Band-gap energy
- Na₂In₂GeS₆: 3.17 eV
- NaInSnS₄: 2.4 eV